What is the forbidden gap of LiRh? It has none, as it is a metal.

For LaRhSi₃, the forbidden gap is zero.

LaRh₃B has a forbidden gap of 0 eV. It is a metal.

What is the forbidden gap of Rh₂O₃ (I)? It is approximately 1.4 eV.

For rhodium ditelluride (RhTe₂), the forbidden gap is zero.

Rhodium(III) iodide (RhI₃) is characterized by a forbidden gap of about 1.2 eV.

CeRh₃B₂ has a forbidden gap of 0 eV. It is a metal.

PuRh₂ is a metal (Eg = 0 eV).

Sc₃Rh is a metal (Eg = 0 eV).

For Rh₃Si₅Y₂, the forbidden gap is zero.